For Ti0.995Cu0.005O2, the band gap is 3.17 eV. TiSnO₃ exhibits a band gap of 1.82 eV. Silver indium oxide (AgInO₂) (Eg = 1.92 eV) is a semiconductor. The band gap of holmium orthoferrite is around 2.07 eV. Dilithium tungstate is a wide-gap material. Its band gap is around 4.1 eV. AgRhO₂ has a 1.7 eV band gap. Iron(II) chromite is known to have a band gap of 2.5 eV. The band gap of Mg₂YVO₆ is 2.9 eV. BaNb₂P₂O₁₁ has a band gap of about 3.55 eV. TaAgSe₂O₇ is a wide-gap material. Its band gap is 3.55 eV.